Laboratory data

As measured, USiPbO6 (P21/c) is found to have a unit cell of 16.77 Å³ per atom. VIr (P4/mmm) was studied experimentally, and its unit cell equals a = 2.77 Å, c = 3.651 Å, 14.00 Å³ per atom. As measured, Ti5Si2.384Al0.616 (P63/mcm) is found to have a unit cell of a = 7.499 Å, c = 5.182 Å. C7H5Cl6OSb (P21/m, 123 K) was studied experimentally, and its unit cell equals 16.57 Å³ per atom. PtSn4 (Ccce, 298 K) was studied experimentally, and its unit cell equals a = 6.419 Å. As measured, Sr2Fe2O5 (Pbcm, 295 K) is found to have a unit cell of b = 11.327 Å. As measured, Na3MnPCO7 (P21/m, powder) is found to have a unit cell of a = 8.99 Å, b = 6.74 Å, c = 5.16 Å. As measured, Co2HgC8O8 (P21/c, 90 K) is found to have a unit cell of 16.82 Å³ per atom. As measured, SrF2 (Fm-3m, fluorite) is found to have a unit cell of a = 5.79 Å. As measured, Cs3SbS4 (Pnma, 298 K) is found to have a unit cell of a = 9.94 Å, b = 11.667 Å, c = 9.991 Å, 36.21 Å³ per atom. Rb3Ge4Au (Pmmn) was studied experimentally, and its unit cell equals a = 6.894 Å, b = 12.421 Å, c = 6.107 Å, 32.68 Å³ per atom. As measured, Tb2VFeO6 (Pnma) is found to have a unit cell of a = 5.603 Å, b = 7.628 Å, c = 5.326 Å.